NiTi is a metal (Eg = 0 eV). The band gap of MgTi2O5 is approximately 3.6 eV. The valence and conduction bands of Gd4Ti(SeO)4 are separated by approximately 0.38 eV. What is the band gap of Th? It has none, as it is a metal.